SrAlSiH is characterized by a forbidden gap of about 0.63 eV. SrEr2S4 is known to have a forbidden gap of 3.54 eV. SrGe2O3S2 has a wider forbidden gap (3.73 eV) than Sr2CuO3 (1.5 eV). SrBi2Nb2O9 has a forbidden gap of 3.43 eV. The conduction band of Ba0.42Sr0.58Si2 lies approximately 1.17 eV above its valence band. How wide is the forbidden gap in Sr2ZnTeO6? It's 4.14 eV. SrIn2O4 exhibits a forbidden gap of around 3.6 eV. SrPb3 is a metallic conductor, and has no forbidden gap. The forbidden gap of Sr2FeGe2S6O is approximately 2.24 eV.